Energy gap
- Nb2SnO6: 2.3 eV
- Rb7NbAs4: 1.8 eV
- Nb3Cl8: 1.12 eV
- NbPS: 0 eV